Table 9. Band gap of some solids
Material	E_g (eV)
Cd5Te4Se	1.43
TlInTe2	0.86
TeY	0
Pd5Te	0